BaPb0.75Bi0.25O3 is a metal, with no energy gap. BaSn5 has an energy gap of 0 eV. It is a metal. $E_g$(BaPd(SeO3)2) = 2.15 eV. Another example is CsBa2SnS4Cl, with an energy gap of around 2.6 eV.